Experimental results

MnO (Fm-3m, powder, UV-vis spectroscopy) | lab-measured | band gap 4.1 eV
MnTe (P63/mmc, film, UV-visible optical transmission) | lab-measured | band gap 1.4 eV
Te0.5Se0.5 (P3221, film, transmittance and reflectance) | lab-measured | band gap 1.1 eV
Ga4As3P (F-43m, photoluminescence) | lab-measured | band gap 1.7 eV